Table 2. Bandgap of some solids
Material	$E_g$ (eV)
Ba2CdTeO6	3.3
BaB2O4	6.2
BaPd(IO3)4	1.97
BaCeCuS3	1.8